The energy gap is 9.6 eV for K₂SiF₆, 4.0 eV for BaMg₃SiN₄, 1.71 eV for SiP, 1.9 eV for Si₄P₄Ru, 0 eV for CeIrAl₄Si₂ and 2.56 eV for Cu₂SiS₃.